Consider MnZn(GeN₂)₂, which has a band gap of about 2.6 eV. Pb0.88Ge0.12Se has a band gap of 0.28 eV. The band gap of MoGe₂ is 0 eV, as it is metallic. LaCrGe₃ is a metal ($E_g$ = 0 eV). Going from Ge(BiTe₂)₂ to In₂Ge₂O₇, the band gap rises from 0.2 eV to 4.43 eV.